YbV2BiO8 is a semiconductor with a bandgap of 2.6 eV. With a bandgap of approximately 3.3 eV, GaInO3 is a wide-gap material. Copper(II) metaborate is a wide-gap material. Its bandgap is approximately 4.0 eV. The valence and conduction bands of caesium iodate are separated by around 4.2 eV. C7H8N2O2 is known to have a bandgap of approximately 2.49 eV. It takes 3.6 eV to lift an electron across the bandgap of K2La2Ti3O10. Manganese(II) oxide ($E_g$ = 3.6 eV) is a wide-gap material. The valence and conduction bands of Gd2SO2 are separated by around 4.6 eV. LuGG (Lu3Ga5O12) has a 5.53 eV bandgap. The accepted value for the bandgap of CaCuO2 is 1.5 eV.